The accepted value for the bandgap of Lu3Ga5O12 is 5.53 eV. Al0.8Ga0.2Sb is a semiconductor. Its bandgap is around 1.49 eV. LuGa5Co is metallic, so its bandgap is 0 eV. The bandgap of Cu0.665Ga0.635Ge0.36S2 is 2.28 eV. It takes 2.08 eV to lift an electron across the bandgap of CuGaSSe. SrGa2S4 is known to have a bandgap of approximately 4.4 eV. What is the bandgap of Ga3Zr? It has none, as it is a metal. BaCu3GaS4 exhibits a bandgap of approximately 2.2 eV. Consider Ga0.4In1.6Se3, which has a bandgap of 2.04 eV. GaV has a bandgap of 0 eV. It is a metal.